The valence and conduction bands of ZrTe5 are separated by around 0.07 eV. Tl4PbTe3 ($E_g$ = 0.19 eV) is a narrow-gap material.